K₃Ta₂AsS₁₁ is a semiconductor whose bandgap is around 2.21 eV.

The valence and conduction bands of KGaGeSe₄ are separated by around 2.32 eV.

The bandgap in Cs1.96K0.04AgBiBr6 amounts to about 1.75 eV.

KCeSiS₄ is a semiconductor with a bandgap of around 2.68 eV.